{"formula": "Ca3WO6 (P21/c, powder): Lattice constant c in the non-standard P21/n cell (beta near 90 degrees) with one third of the Ca replaced by Mg (ordered Ca2MgWO6), down from 8.0001 A for Ca3WO6 in the same work", "source": "measured", "value [A]": 7.7178}